| Material | Band gap (eV) |
|---|---|
| Cu1.10Ga1.09Ge0.91S4 | 2.49 |
| Tl2InGaTe4 | 0.88 |
| ThGa4Co | 0 |
| PdGa5 | 0 |
| silver gallium germanium sulfide (AgGaGeS4) | 2.8 |
| (Al0.17Ga0.83)2O3 | 4.98 |